formula, source, band gap [eV]
CdGeAs2 (I-42d), measured, 0.6
KCl (Fm-3m), measured, 8.5